{"formula": "Bi4I4 (C2/m, beta, monoclinic base-centred, 296 K)", "source": "measured", "unit cell": "a = 14.35 Å, b = 4.42 Å, c = 10.48 Å"}
{"formula": "LiMn2O4 (Fd-3m)", "source": "measured", "unit cell": "a = 8.25 Å, 10.0 Å³ per atom"}
{"formula": "KSnAsS5 (Pbam, 293 K)", "source": "measured", "unit cell": "a = 8.14 Å, b = 13.78 Å, c = 7.43 Å, 26.0 Å³ per atom"}
{"formula": "LiPr2HO3 (Immm, powder, 298 K)", "source": "measured", "unit cell": "a = 3.51 Å, b = 3.71 Å, c = 12.73 Å"}